Tl2CdGeSe4's band gap is around 1.71 eV.

It takes about 2.2 eV to lift an electron across the band gap of AgCdAsS3.

Another example is CsCdSmSe3, with a band gap of around 2.47 eV.

The band gap of Eu(CdSb)2 is 0.52 eV.

Another example is Rb2CdP2Se6, with a band gap of about 2.58 eV.

Zn0.07Cd0.93S is known to have a band gap of 2.5 eV.